Reported measurements

compound & method & unit cell \\
\hline
Sr3CePC3O13 (R3m) & experiment & a = 10.073 Å, c = 9.234 Å, 12.88 Å³ per atom \\
DyCuTe2ClO6 (P21/c, 293 K) & experiment & 16.48 Å³ per atom \\
H4C5INO (P21/c, 295 K) & experiment & 13.63 Å³ per atom \\
LiZnN (F-43m) & experiment & a = 4.9 Å \\
CeP5O14 (Pmna, 293 K) & experiment & a = 13.125 Å, b = 8.799 Å, c = 9.074 Å, 13.10 Å³ per atom \\
TbCuSb2 (P4/nmm) & experiment & a = 4.253 Å, c = 9.879 Å, 22.33 Å³ per atom \\
C14H12F12I2N2 (P-1, 90 K) & experiment & a = 5.241 Å, b = 9.739 Å, c = 10.387 Å \\
Cs2MgH4 (Pnma) & experiment & a = 8.599 Å, b = 6.623 Å, c = 11.599 Å, 23.59 Å³ per atom \\
C9H7N5 (P-1, 293 K) & experiment & a = 5.751 Å, b = 7.403 Å, c = 11.351 Å \\
DyAlGe (Cmcm, powder, 295 K) & experiment & a = 4.028 Å, b = 10.369 Å, c = 5.734 Å \\
BaMg2Al2N4 (I4/m, 297 K) & experiment & a = 8.26 Å, c = 3.432 Å \\
Tb3AlN0.94O0.055 (Pm-3m) & experiment & a = 4.782 Å \\
Ce4Sb3 (I-43d, powder) & experiment & a = 9.508 Å \\
KZn4Sb3O12 (R3, 293 K) & experiment & a = 10.867 Å, c = 7.301 Å, 12.44 Å³ per atom \\
CuIn0.7Ga0.3SSe (I-42d) & experiment & a = 5.65 Å, c = 11.15 Å \\
C5H9O7N6SF3 (P-1, 150 K) & experiment & 11.28 Å³ per atom \\